Experiments find that CoRuFeSi (Fm-3m) has a unit cell of a = 5.78 Å.
Experiment gives AuBe (P213, powder, cubic FeSi-type B20, 300 K) a unit cell of a = 4.668 Å.
Experiments find that VNbTaMoWRe (Im-3m) has a unit cell of a = 3.165 Å.
Experiment gives MgGa2O4 (Fd-3m) a unit cell of a = 8.26 Å.
Experiments find that LaIrP (I41md) has a unit cell of a = 4.149 Å, c = 14.278 Å.
Experiment gives Na8Al8Si38 (Pm-3n, type-I clathrate) a unit cell of a = 10.326 Å.
Experiments find that TiAs (P63/mmc, powder) has a unit cell of a = 3.642 Å, c = 12.092 Å.
Experiment gives C7H4O (P21/c) a unit cell of 9.96 Å³ per atom.
Experiments find that La0.7Y0.3TaO2N (Imma, orthorhombic perovskite, Imma setting) has a unit cell of a = 5.704 Å, b = 8.091 Å, c = 5.671 Å.
Experiments find that KScS2 (R-3m, 292 K) has a unit cell of a = 3.811 Å, c = 21.719 Å, 22.76 Å³ per atom.
Experiment gives In0.88496Pb0.11504 (I4/mmm, 78 K) a unit cell of c = 5.019 Å.
Experiment gives HgH2BrN (Pmma) a unit cell of a = 6.761 Å.